Another example is GdAl3(BO3)4, with an energy gap of about 7.08 eV.

For Ba2GdInSe5, the energy gap is about 2.24 eV.

The energy gap of Gd2Sn2O7 is around 4.9 eV.

For Gd, the energy gap is zero.